Values from experiment

Researchers measured CuCo2O4 (Fd-3m, film, spinel, UV-visible spectroscopy) and found that its optical gap is 1.3 eV.
When BaMoO4 (I41/a, at an unstated temperature, by optical absorption, on a single crystal) is measured, the optical gap is 4.4 eV.
Researchers measured Sn0.96V0.04O2 (P42/mnm, nanostructure, UV-visible absorption edge) and found that its optical gap is 2.6 eV.
When GeTe (R3m, film, alpha, rhombohedrally distorted rocksalt, FTIR transmittance and reflectance, 300 K) is measured, the optical gap is 0.6 eV.
When Cs2SnCl2.35Br3.65 (Fm-3m, diffuse reflectance) is measured, the optical gap is 3.4 eV.
When Cs2AgBiCl6 (Fm-3m, from a Tauc plot for an indirect gap, at an unstated temperature, by diffuse reflectance, on a single crystal) is measured, the optical gap is 2.5 eV.
When AlH3 (R-3c, powder, UV-vis diffuse reflectance absorption edge) is measured, the optical gap is 3.7 eV.
When SnO2 (P42/mnm, nanostructure, diffuse reflectance) is measured, the optical gap is 3.4 eV.
Researchers measured Na2H3C3N3O4 (P-1, powder, UV/Vis absorption edge) and found that its optical gap is 5.1 eV.
Researchers measured Bi2MoO6 (Pca21, from a Tauc plot for direct transitions, at an unstated temperature, by diffuse reflectance, on a powder of nanoparticles) and found that its optical gap is 2.7 eV.
Researchers measured SmN (Fm-3m, give or take 0.1, at an unstated temperature, by optical reflection and transmission, on a polycrystalline film) and found that its optical gap is 1.3 eV.
Researchers measured Gd0.98Eu0.01Tb0.01AlO3 (Pnma, host exciton peak in VUV photoluminescence excitation, 10 K) and found that its optical gap is 7.3 eV.
Researchers measured SrLi2Ta2O7 (Cmcm, roughly, at an unstated temperature, by diffuse reflectance, on a powder) and found that its optical gap is 3.9 eV.
Researchers measured Ga2O3 (C2/m, for light polarised along b, at room temperature, from a Tauc plot, on a single crystal) and found that its optical gap is 4.8 eV.
When C26H16 (P-1, lowest singlet exciton) is measured, the optical gap is 1.4 eV.
When C30H38N2O2S2 (P21/c, diffuse reflectance) is measured, the optical gap is 2.5 eV.
Researchers measured MoWS4 (P63/mmc, 1 layer, reflectance contrast at room temperature) and found that its optical gap is 1.9 eV.
Researchers measured TiS3 (P21/m, rounded literature value) and found that its optical gap is 1.0 eV.